Holmium hexaboride (HoB₆) has a band gap of 0 eV. It is a metal.

Re₂B is metallic, so its band gap is 0 eV.

The band gap in YCrB₄ amounts to 0.2 eV.

The accepted value for the band gap of silicon triboride (SiB₃) is around 2.0 eV.